formula, source, unit cell
"La0.95Ca0.05GaO2.975 (Pnma, 93% dense)", measured, "a = 5.485 Å, b = 7.766 Å, c = 5.518 Å"
"PdTe2 (P-3m1, powder, CdI2 type, 300 K)", measured, "a = 4.037 Å, c = 5.132 Å"
BaCd2As2 (P-3m1), measured, "a = 4.513 Å, c = 7.674 Å"
Pt0.33Re0.67 (P63/mmc), measured, "a = 2.76 Å, c = 4.42 Å"